Values from experiment

Ge (Fd-3m, at 35 K, on proton-irradiated, weakly n-type germanium, for Ge) | experimental | positron lifetime in a vacancy 272 ps